| Material | E_g (eV) |
|---|---|
| Rb₂ZrCl₄Br₂ | 3.78 |
| CuAlBr₃Cl | 4.39 |